Table 4. Forbidden gap of some solids
Material	E_g (eV)
CeSbSe2O	0.6
Ca3SiO	0.87
ZnFe4CoO8	1.31
Li2TiTeO6	3.67